Table 8. Bandgap of some solids
Material	Eg (eV)
Tl2Hg3Te4	0.9
HgMg3	0
K2Hg3Sn2S8	2.4
Hg3S2Cl2	2.56
HgBi2S4	1.41
HgI2 (tetragonal)	2.13